The bandgap of sodium tantalum oxide is about 4.0 eV. What is the bandgap of tantalum trisulphide (TaS₃)? It is about 0.14 eV. TaReSi has a bandgap of 0 eV. It is a metal. What is the bandgap of TaV₂? It has none, as it is a metal.